Cobalt diarsenide (CoAs2) is a narrow-gap material whose band gap is 0.35 eV.

The band gap of KSnAsS5 is 2.11 eV.

$E_g$(indium arsenide) = 0.36 eV.

Consider Th3As4, which has a band gap of 0.43 eV.

Uranium monoarsenide is metallic, so its band gap is 0 eV.

For CaPtAs, the band gap is zero.

Consider InAs0.81P0.19, which has a band gap of 0.56 eV.

BaCo2As2 is a metal, with no band gap.

What is the band gap of zinc silicon arsenide (ZnSiAs2)? It is 1.7 eV.

MnAs3H4S6N is known to have a band gap of 2.08 eV.